The band gap in Cs2WO1.3Cl4.7 amounts to about 1.35 eV.

The accepted value for the band gap of magnesium dititanate is 3.6 eV.

CaTa4O11 is a wide-gap material whose band gap is 4.4 eV.

BT2 (BaTi2O5) is characterized by a band gap of about 3.4 eV.